composition & method & unit cell \\
\hline
SiOs (P213) & experiment & a = 4.729 Å, 13.22 Å³ per atom \\